NpBe13
Band gap: 0 eV

NpPt3
Band gap: 0 eV

LiFeP2O7
Band gap: 2.58 eV

Na2Te3Mo3O16
Band gap: 2.95 eV

YTaO4
Band gap: 5.1 eV

LaTiO3
Band gap: 0.2 eV

BaIn2O4
Band gap: 2.8 eV

CuB2O4
Band gap: 4.0 eV

C24H26N2O2S2
Band gap: 2.74 eV

NaH3(SeO3)2
Band gap: 4.95 eV